| Material | Band gap (eV) |
|---|---|
| RbSb | 0.88 |
| Eu(CdSb)2 | 0.52 |
| Sb5O7I | 3.3 |
| Cs3Sb1.7Bi0.3Cl9 | 2.85 |
| Sr2InSbO6 | 4.2 |
| Cs2Sb2Sn3S10 | 2.34 |